| Crystal | E_g (eV) |
|---|---|
| copper tungsten sulfide | 2.1 |
| CsHfCuS3 | 1.7 |
| Cu3O4V | 1.17 |
| CuH3C4IN | 2.28 |